composition	value (lab-measured) [K per % Ca]
SrTiO3 (Pm-3m): Linear rise of the cubic-to-tetragonal antiferrodistortive (octahedral tilt) transition temperature of SrTiO3 per 1% of Sr replaced by Ca, for Ca up to 0.91%	35